Some typical values of the forbidden gap are 2.0 eV for La5Cu6.33O4S7, 3.42 eV for ZnAl2S4, 2.12 eV for Nd4InSbS9, 3.02 eV for LiLa3GeS7, 2.26 eV for ZnEuGeS4, 2.52 eV for SbI3(S8)3, 1.98 eV for Ag2GeS3, 3.13 eV for AgAlS2, 1.38 eV for Cu2CdSnS4 and 2.24 eV for Mn0.5Cd0.5S.